Q: What magnetic order has been measured for AgO (P21/c, diamagnetic)?
A: none.

Q: What magnetic order has been measured for BaNd2ZnS5 (I4/mcm, in a 2-Q pattern of ferromagnetic dimers, down to 1.4 K, by neutron diffraction, on a single crystal)?
A: antiferromagnetic.

Q: What magnetic order has been measured for CaCu3Pt4O12 (Im-3, at low temperature)?
A: antiferromagnetic.

Task: give the experimental result for GdP (Fm-3m, type II, with spins alternating along [111], at low temperature).
Answer: magnetic order antiferromagnetic

Task: give the experimental result for NpSi2Ru2 (I4/mmm, of the Np moments, in an incommensurate modulation along c, by neutron diffraction, on a single crystal, at low temperature, for Np).
Answer: magnetic order antiferromagnetic

Q: What magnetic order has been measured for KNiCl3 (P63cm, in a hexagonal phase that differs little from this one, by magnetisation and electron spin resonance)?
A: antiferromagnetic.

Q: What magnetic order has been measured for KCrS2 (R-3m, with ferromagnetic layers stacked antiferromagnetically along c, at low temperature)?
A: antiferromagnetic.

Task: give the experimental result for SrMn2Sb2 (P-3m1, from magnetic susceptibility and heat capacity, on a single crystal, at low temperature).
Answer: magnetic order antiferromagnetic

Task: give the experimental result for CeCuAl3 (I4mm, tetragonal BaNiSn3 type).
Answer: magnetic order antiferromagnetic

Q: What magnetic order has been measured for USi3 (Pm-3m, a Pauli paramagnet)?
A: none.

Task: give the experimental result for LuNi5 (P6/mmm, an enhanced Pauli paramagnet).
Answer: magnetic order none

Q: What magnetic order has been measured for CeGeRh (Pnma, at 2 K, by neutron diffraction, on a powder)?
A: antiferromagnetic.

Task: give the experimental result for PrCuSb2 (P4/nmm, down to 1.8 K, by magnetic susceptibility and magnetisation, on a single crystal).
Answer: magnetic order antiferromagnetic

Q: What magnetic order has been measured for CoGeY (Pnma, down to 0.3 K, by specific heat, on a single crystal)?
A: none.

Task: give the experimental result for Ta2CrO6 (P21/c, at 6 K, by neutron diffraction, on a powder).
Answer: magnetic order antiferromagnetic

Q: What magnetic order has been measured for LuCo2 (Fd-3m)?
A: none.